Bandgap
- Cs3Sb1.48Bi0.52Cl9: 2.83 eV
- Ba₂FeSbS₅: 0.95 eV
- TaSb₂: 0 eV
- Ba₂AlSbS₅: 2.57 eV
- Ga0.832In0.168As0.134Sb0.866: 0.56 eV
- CaSb₂: 0 eV